Measured properties

When OsGa3 (P42/mnm, 298 K) is measured, the formation enthalpy is -110 kJ/mol.
When SrMoO4 (I41/a, 298 K) is measured, the formation enthalpy is -1549 kJ/mol.
Researchers measured CrPb2O5 (C2/m, 298.15 K) and found that its formation enthalpy is -1172 kJ/mol.
When SmBi (Fm-3m, powder, 300 K) is measured, the formation enthalpy is -215.9 kJ/mol.
Researchers measured Co2MnSi (Fm-3m, at 298 K, by direct synthesis calorimetry) and found that its formation enthalpy is -169 kJ/mol.
When PbO (Pbcm, at 298 K) is measured, the formation enthalpy is -217.3 kJ/mol.
Researchers measured Li2SO4 (P21/c, powder, 298 K) and found that its formation enthalpy is -1437 kJ/mol.
Researchers measured ScPt3 (Pm-3m) and found that its formation enthalpy is -380 kJ/mol.
When TiAl1.2Zn1.8 (Pm-3m, 300 K) is measured, the formation enthalpy is -128 kJ/mol.
When NiSb (P63/mmc, 298 K) is measured, the formation enthalpy is -66 kJ/mol.
When CuAsO5H3 (P-1, powder, triclinic geminite, 298.15 K) is measured, the formation enthalpy is -1112 kJ/mol.
Researchers measured TiAl1.6Zn1.4 (Pm-3m, 300 K) and found that its formation enthalpy is -136 kJ/mol.
When NaHF2 (R-3m, 298.15 K) is measured, the formation enthalpy is -920.5 kJ/mol.
Researchers measured CaAl2O4 (P21/c, 298 K) and found that its formation enthalpy is -2320 kJ/mol.
When AlAs (F-43m, 298 K) is measured, the formation enthalpy is -120 kJ/mol.
When NaHF2 (R-3m, 298.15 K) is measured, the formation enthalpy is -920.1 kJ/mol.